With a bandgap of 2.5 eV, LaS1.86Se0.14 is a semiconductor.

LaIrAs has a bandgap of 0 eV. It is a metal.